Some typical values of the band-gap energy are 1.3 eV for Mo4Ru2Se8, 0 eV for CeRu3B2, 0 eV for AlRu, 0.1 eV for LiAg3(RuO3)2, 0.3 eV for RuSb2 and 0 eV for CeRu3Si2.